Ti0.77Ge0.23O2 exhibits a gap of approximately 3.03 eV.

What is the gap of Tm(FeGe)2? It has none, as it is a metal.

Going from Na8Mn2(Ge2Se6)2 to K2Ag2GeSe4, the gap rises from 1.95 eV to 2.0 eV.

For GeV4S8 (F-43m), the gap is about 0.3 eV.

Another example is CuLa3GeSe7, with a gap of approximately 2.0 eV.